K2La2Ti3O10
Band gap: 3.6 eV

La(CoB)2
Band gap: 0 eV

CaLa2Ti3O10
Band gap: 3.4 eV

ZnLa2Se4
Band gap: 1.86 eV

La3Ga5.5Nb0.5O14
Band gap: 3.95 eV

LaPt2Ge2
Band gap: 0 eV

LaOBiS2
Band gap: 1.0 eV

GeIrLa
Band gap: 0 eV

LaPd2Ge2
Band gap: 0 eV

RbLaTa2O7
Band gap: 3.88 eV